Experimental results

composition & method & saturation moment per atom [μB] \\
\hline
K3Gd(PO4)2 (P21/m, powder, 1.8 K) & experiment & 0.48 \\
Co1.9Mn1.1Ga (F-43m, 5 K) & experiment & 0.97 \\
EuFe0.5Ru1.5As2 (I4/mmm, 2 K) & experiment & 1.4 \\
Co2.04Fe1.07Al0.89 (Fm-3m, 4.2 K) & experiment & 1.4 \\
NdOs4Sb12 (Im-3, filled skutterudite, LaFe4P12-type) & experiment & 0.1 \\
UCuP2 (I4/mmm) & experiment & 0.24 \\
CeCuSn (P63mc, 5 K) & experiment & 0.33 \\
HoAgSb2 (P4/nmm, in the basal plane, 2 K) & experiment & 2.2 \\
Dy(PPd)2 (I4/mmm, 2 K) & experiment & 1.6 \\
Sm2MnNiO6 (P21/c, polycrystal, 2 K) & experiment & 0.51 \\
Co2TiAl (Fm-3m, 5 K) & experiment & 0.19 \\
Sr2FeMoO6 (I4/m, ceramic, tetragonal double perovskite) & experiment & 0.34 \\
VAg(PSe3)2 (C2) & experiment & 0.15 \\
USbTe (P4/nmm, 2 K) & experiment & 0.64 \\
Fe2P (P-62m, hexagonal Fe2P type) & experiment & 0.96 \\
MnCo2Si (Fm-3m, 5 K) & experiment & 1.2 \\
V2CoO4 (Fd-3m, film, 41.6 nm, 30 K) & experiment & 0.21 \\
MnSi (P213, film, cubic B20, 5 K) & experiment & 0.2 \\
Co2VGa (Fm-3m, L2_1 cubic full Heusler, 0 K) & experiment & 0.48 \\
Mn0.6767Fe0.29Ga0.3333 (P63/mmc, 5 K) & experiment & 0.26 \\
CeTiGe3 (P63/mmc, along c) & experiment & 0.32 \\
Fe0.81Mn0.19Al0.5B (Cmmm, 2 K) & experiment & 0.45 \\
La2Co16.2Ti0.8 (R-3m) & experiment & 1.2 \\
MnCo0.05Fe1.95Si (Fm-3m, 3 K) & experiment & 0.65 \\